Cs2SnI3.18Br2.82's bandgap is 1.52 eV.

Ag2MnSnS4 exhibits a bandgap of 2.0 eV.

What is the bandgap of Cs2Sn2Br3I3? It is about 1.56 eV.

Na2ZnSnS4 (Eg = 3.1 eV) is a wide-gap material.

The accepted value for the bandgap of copper manganese tin sulfide is about 1.59 eV.

Pb0.8Sn0.2Te exhibits a bandgap of 0.2 eV.

What is the bandgap of BaSn3? It has none, as it is a metal.

For Na3CuSnSe4, the bandgap is around 2.07 eV.

InSn is a metal (Eg = 0 eV).

Ni3Sn2S2 has a bandgap of 0 eV. It is a metal.